The band gap is 3.9 eV for CdTeO₃, 0.17 eV for Bi(SbTe₂)₃, 1.36 eV for CsTe₂O₆, 1.08 eV for PbIn₆Te₁₀, 0.93 eV for Cu0.2Ag0.8InTe2, 1.95 eV for Li₂TeS₃, 2.6 eV for Pr₂TeO₂, 0 eV for Rh₃Te₄, 2.08 eV for Ba₃Ge₂O₄Te₃ and 0.88 eV for HfS1.81Te0.19.